LaCrGe3 is a metal (Eg = 0 eV). The accepted value for the forbidden gap of Cu2BaGeSe4 is 1.88 eV. K2Hg3Ge2S8 has a forbidden gap of approximately 2.7 eV. For magnesium germanium diphosphide, the forbidden gap is approximately 2.0 eV. The accepted value for the forbidden gap of Li2CdGeS4 is about 3.15 eV. What is the forbidden gap of MnZn(GeN2)2? It is 2.6 eV. Ag2CdGeS4 is characterized by a forbidden gap of around 2.32 eV. For Cr3Ge, the forbidden gap is zero. What is the forbidden gap of niobium germanium carbide (Nb2GeC)? It has none, as it is a metal. The forbidden gap of Cu2SrGeS4 is around 2.8 eV.